Task: give the experimental result for KBF4 (Pnma, powder, along a, 293 to 548 K).
Answer: linear thermal expansion coefficient 88 10⁻⁶/K